AgAlSe2
Energy gap: 2.55 eV

AgCrSe2
Energy gap: 0.5 eV

Cs2BiAgBr6
Energy gap: 2.19 eV

Ag3AuTe2
Energy gap: 0.58 eV

AgInGeSe4
Energy gap: 1.58 eV

AgCNO
Energy gap: 4.0 eV

Ag2SrSiS4
Energy gap: 2.08 eV

AgIn5S8
Energy gap: 1.8 eV

Cs2FeAgCl6
Energy gap: 1.55 eV

AgAlO2
Energy gap: 2.95 eV